Ga0.999Eu0.001N
Bandgap: 3.39 eV

C4H4N6O5
Bandgap: 2.45 eV

Sr3.00N0.97O0.050Bi1.060
Bandgap: 0.89 eV

LiGe2N3
Bandgap: 4.16 eV

NiC2(SN)2
Bandgap: 2.5 eV

Zn0.51Ga0.49N0.49O0.51
Bandgap: 2.65 eV